Co4Nb2O9 (P-3c1, powder, corundum-type trigonal, 300 K) by measurement -> unit cell a = 5.17 Å, c = 14.13 Å
DyH2ClO2 (P21/m, 140 K) by measurement -> unit cell 11.9 Å³ per atom
H5C3SO2F5 (P21/c, 290 K) by measurement -> unit cell 10.6 Å³ per atom
CH2ON3 (C2/c, 150 K) by measurement -> unit cell 10.0 Å³ per atom
CsSnCl3 (P21/c, powder, 303 K) by measurement -> unit cell b = 7.42 Å
Co0.42Pt0.58 (Fm-3m) by measurement -> unit cell a = 3.8 Å
InTe (Fm-3m) by measurement -> unit cell a = 6.15 Å
CH4O3N4 (P-1, 153 K) by measurement -> unit cell 8.9 Å³ per atom
C9H6NS (C2, 100 K) by measurement -> unit cell 11.0 Å³ per atom
C10H5F4O2 (P-1, 203 K) by measurement -> unit cell 11.2 Å³ per atom
KCoSO4F (Pna21, 295 K) by measurement -> unit cell a = 13.05 Å, b = 6.5 Å, c = 10.72 Å, 14.2 Å³ per atom
CuBr (P63mc) by measurement -> unit cell a = 4.06 Å, c = 6.66 Å, 23.8 Å³ per atom
GdB2C2 (P4/mbm, polycrystal) by measurement -> unit cell c = 3.63 Å
C6H14O6NCl (P21, 295 K) by measurement -> unit cell 9.4 Å³ per atom
CsRe6S8Br3 (P21/c, 293 K) by measurement -> unit cell 24.4 Å³ per atom
Ni2Mn1.35In0.65 (Fm-3m, cubic L2_1 Heusler, 300 K) by measurement -> unit cell a = 6.01 Å
Ho2Ge2O7 (P41212, powder) by measurement -> unit cell a = 6.82 Å
CdH10C6S2N4O8 (P21/c, 298 K) by measurement -> unit cell 10.7 Å³ per atom
Li5Ca9B7O21F2 (P1, 296 K) by measurement -> unit cell 11.6 Å³ per atom
RbNa2AuO2 (Pnnm) by measurement -> unit cell a = 5.59 Å, b = 9.93 Å, c = 4.09 Å, 18.9 Å³ per atom
RbBF4 (Pnma) by measurement -> unit cell a = 9.07 Å, b = 5.6 Å, c = 7.23 Å, 15.3 Å³ per atom
C8H24Br3N4Pd (C2, 100 K) by measurement -> unit cell 9.6 Å³ per atom
SiC (R3m) by measurement -> unit cell a = 3.08 Å, c = 189.26 Å, 10.4 Å³ per atom
K3Fe5F15 (Pba2) by measurement -> unit cell a = 12.64 Å, b = 12.75 Å, c = 3.99 Å, 14.0 Å³ per atom
Ba3YbB3O9 (P63cm) by measurement -> unit cell a = 9.38 Å, c = 17.44 Å, 13.9 Å³ per atom
CH2N2 (Cc, 296 K) by measurement -> unit cell 10.3 Å³ per atom
Cu37.5Ni17Sn45.5 (P63/mmc) by measurement -> unit cell a = 4.21 Å, c = 5.11 Å
AgGaTe2 (I-42d) by measurement -> unit cell c = 11.96 Å
Sm4Se3O4 (Amm2) by measurement -> unit cell a = 8.4 Å
ZnS (R3m, 15-layer polytype) by measurement -> unit cell a = 3.83 Å, c = 46.88 Å
NiO (R-3m, powder, 2 K) by measurement -> unit cell a = 2.95 Å, c = 7.21 Å
C5H4O (P-1, 295 K) by measurement -> unit cell 9.3 Å³ per atom